V3Ge2
Band gap: 0 eV

K2Cu2GeS4
Band gap: 2.3 eV

MnZn(GeN2)2
Band gap: 2.6 eV

EuGePt
Band gap: 0 eV

lanthanum digermanide (LaGe2)
Band gap: 0 eV

molybdenum digermanide (MoGe2)
Band gap: 0 eV

Fe2Ge2La
Band gap: 0 eV

Y3Pt4Ge13
Band gap: 0 eV

copper cadmium germanium sulfide
Band gap: 2.05 eV

C24H56BiI9N4
Band gap: 1.58 eV